The gap is 2.44 eV for Sr2Sb2S3O2, 3.8 eV for Sr2GaNbO6, 3.34 eV for Ba1.25Sr0.75ZnWO6 and 5.7 eV for strontium bromoiodide (SrIBr).